{"formula": "ScB2 (P6/mmm): Resistance of ScB2's cell volume to applied pressure, as the bulk modulus -V dP/dV (positive: the volume shrinks as pressure rises), from X-ray diffraction under compression; no phase transition was seen up to about 20 GPa", "source": "measured", "value [GPa]": 196}
{"formula": "BaClF (P4/nmm, powder): Linear modulus of the a axis under hydrostatic pressure (not uniaxial stress), -dP/dln(a) at zero pressure and room temperature; positive means that a shrinks under pressure", "source": "measured", "value [GPa]": 132}
{"formula": "BaMoO4 (I41/a, powder): Hydrostatic pressure at which scheelite BaMoO4 transforms to its first high-pressure phase on compression; reversible with no observable hysteresis", "source": "measured", "value [GPa]": 5.8}
{"formula": "Te2Mo (P21/m, 135 K): Approximate hydrostatic pressure at which monoclinic 1T'-MoTe2 reverts to the orthorhombic Td phase at 135 K, on decreasing pressure (the monoclinic phase is the one at higher pressure)", "source": "measured", "value [GPa]": 0.4}
{"formula": "BaMg(CO3)2 (R-3c, 295 K): Zero-pressure isothermal bulk modulus K0 = -V dP/dV from the cell volume under hydrostatic pressure, R-3c phase at room temperature below 2.32 GPa, fitted with dK/dP = 2.0; uncertainty 2.3 GPa", "source": "measured", "value [GPa]": 66.2}
{"formula": "GaN (P63mc): Measured pressure at which GaN transforms from the wurtzite to the rock-salt structure on compression", "source": "measured", "value [GPa]": 52.2}
{"formula": "TbFeO3 (Pnma, powder, orthorhombic perovskite): isostructural Pnma to Pnma transition, increasing pressure", "source": "measured", "value [GPa]": 46}
{"formula": "CuSbS2 (Pnma): Axial modulus K0b for shortening of the b axis (3.80 A) of Pnma CuSbS2 under hydrostatic pressure up to 10.7 GPa, second-order Birch-Murnaghan fit; volume-like convention, so the linear compressibility is 1/(3 K0b)", "source": "measured", "value [GPa]": 76}
{"formula": "Mn3Sn (P63/mmc, polycrystal, 100 K): Hydrostatic pressure at which the weak spontaneous magnetization of the triangular antiferromagnet Mn3.05Sn0.95 has practically vanished at 100 K (nearly linear M(H) loop) as helical order sets in; it is still present at 0.6 GPa", "source": "measured", "value [GPa]": 1.2}
{"formula": "As (R-3m, powder): Pressure at which rhombohedral (A7) arsenic transforms to the simple cubic structure on compression (uncertainty 1 GPa)", "source": "measured", "value [GPa]": 25}
{"formula": "NaAlSi (P4/nmm, powder, 295 K): Pressure up to which the P4/nmm structure was seen to persist at room temperature with no phase transition (the highest pressure measured, so a lower bound on its stability)", "source": "measured", "value [GPa]": 14.77}
{"formula": "SiNi (Pnma, powder, 1550 K): Pressure at which MnP-type (Pnma) NiSi transforms on compression to the cubic FeSi-type (B20, P2_13) structure at 1550 +/- 150 K (uncertainty 4.5 GPa)", "source": "measured", "value [GPa]": 12.5}
{"formula": "CdIn2S4 (Fd-3m, cubic spinel): onset of spinel to LiTiO2-type transition from XRD (complete at 12 GPa)", "source": "measured", "value [GPa]": 7.7}
{"formula": "YGa2 (P6/mmm, powder): Zero-pressure bulk modulus B0 = -V dP/dV of the ambient AlB2-type phase, from a Birch-Murnaghan fit (B0' = 3) to the measured cell volume against hydrostatic pressure up to about 6 GPa", "source": "measured", "value [GPa]": 76}
{"formula": "Hf (P6/mmm, hexagonal omega to bcc (beta), 300 K): omega to beta, completion on compression", "source": "measured", "value [GPa]": 67.4}
{"formula": "Hg3Te2Br2 (I213, cubic I2_13 to rhombohedral R3, 300 K): I2_13 (phase I) to polar R3 (phase II), in helium", "source": "measured", "value [GPa]": 17.5}
{"formula": "VN (Fm-3m): Zero-pressure bulk modulus B0 = -V dP/dV from the measured fall of cell volume under quasi-hydrostatic compression to 29 GPa (fitted together with B0' = 3.6)", "source": "measured", "value [GPa]": 300}
{"formula": "CO2 (Pa-3, 300 K): Adiabatic bulk modulus of CO2-I under a pressure of 5.90 GPa at 300 K (the value itself, up from 15.15 GPa at a pressure of 1.74 GPa)", "source": "measured", "value [GPa]": 36.29}
{"formula": "SrCo2P2 (I4/mmm, uncollapsed to collapsed tetragonal, 300 K): uncollapsed to collapsed tetragonal, onset", "source": "measured", "value [GPa]": 10}
{"formula": "ZrO2 (P42/nmc, powder, 295 K): Hydrostatic pressure above which tetragonal (t'') zirconia with 3 mol% Y2O3 becomes cubic fluorite, reversibly, on compression at room temperature", "source": "measured", "value [GPa]": 28}
{"formula": "ScS (Fm-3m): Resistance of rock-salt ScS's volume to pressure, as the bulk modulus B = -V dP/dV from diamond-anvil compression (positive: the volume shrinks as pressure rises; uncertainty 11 GPa)", "source": "measured", "value [GPa]": 103}
{"formula": "RuPbO3 (Pnma, powder, 295 K): Bulk modulus B0 describing the fall of the cell volume of orthorhombic (Pbnm) PbRuO3 under pressure at room temperature, below the 32 GPa transition (Birch-Murnaghan fit with B' fixed at 4)", "source": "measured", "value [GPa]": 189.8}
{"formula": "ZrSi2 (Cmcm, 295 K): Pressure up to which the C49 (Cmcm) structure is seen to persist on compression at room temperature (a lower bound on its range, not a transition pressure)", "source": "measured", "value [GPa]": 54.5}
{"formula": "Si (Cmcm): Zero-pressure bulk modulus of silicon in the diamond-cubic structure (absolute value; up from 91 GPa in the Cmcm Si24 structure)", "source": "measured", "value [GPa]": 97.9}
{"formula": "CeRh2Si2 (I4/mmm, tetragonal): antiferromagnetic to paramagnetic ground state", "source": "measured", "value [GPa]": 1.1}
{"formula": "CeIn3 (Pm-3m, cubic): critical pressure where the Neel temperature is driven to zero (antiferromagnetic to paramagnetic)", "source": "measured", "value [GPa]": 2.5}
{"formula": "Co (P63/mmc): Approximate hydrostatic pressure at which the pressure derivative of the axial ratio c/a of hcp Co changes sign, with no discontinuity in volume (measured up to 90 GPa)", "source": "measured", "value [GPa]": 75}
{"formula": "Na (Im-3m): Pressure at which compressed body-centred cubic sodium transforms to the face-centred cubic structure (uncertainty 1 GPa)", "source": "measured", "value [GPa]": 65}
{"formula": "NiO (Fm-3m, powder): insulator-metal transition", "source": "measured", "value [GPa]": 240}
{"formula": "TiSe2 (P-3m1, 1T, 0 K): CDW suppressed to zero temperature", "source": "measured", "value [GPa]": 5}
{"formula": "GaSe (P63mc): Approximate pressure at which layered GaSe starts to turn into a disordered rocksalt phase on compression, measured on the two-layer epsilon polytype (P-6m2) rather than the four-layer P63mc stacking", "source": "measured", "value [GPa]": 21}
{"formula": "NaAlH2CO5 (Imma, powder): Isothermal bulk modulus K = -V dP/dV of dawsonite, from the decrease of the unit-cell volume under pressure between 0.5 and 2.9 GPa (positive means the cell shrinks as pressure rises; all-round compression, not uniaxial stress)", "source": "measured", "value [GPa]": 61}